The forbidden gap of Bi4O7 (1.82 eV) is narrower than that of GdNbO4 (4.93 eV).